The band gap of HfOs₂ is 0 eV, as it is metallic. The accepted value for the band gap of HfS1.2Se0.8 is 1.66 eV. Consider HfS0.8Se1.2, which has a band gap of around 1.54 eV. HfZr₂ is a metal ($E_g$ = 0 eV). With a band gap of 3.35 eV, LaHfO₂N is a wide-gap material. Another example is K₄Hf₃Se₁₄, with a band gap of approximately 2.02 eV.